Values from experiment

In the laboratory, Na2Ca(CO3)2 (Pca21, orthorhombic P21ca, a, setting) shows a unit cell of a = 10.071 Å.
According to lab measurements, FeTe (P4/nmm) has a unit cell of a = 3.826 Å, c = 6.292 Å.
According to lab measurements, NaMnAs (P4/nmm, powder, 14 K) has a unit cell of a = 4.199 Å.
In the laboratory, KMnPO3F3 (P21/c, 120 K) shows a unit cell of 13.12 Å³ per atom.